The conduction band of Li₂MgSnSe₄ lies around 2.62 eV above its valence band. Going from Mg2Ge0.2Si0.8 to trimagnesium diarsenide (Mg₃As₂), the gap rises from 0.79 eV to 2.6 eV. For CeMg, the gap is zero. The accepted value for the gap of Mg3Sb1.4Bi0.6 is around 0.27 eV. The gap of magnesium germanide (Mg₂Ge) is 0.54 eV.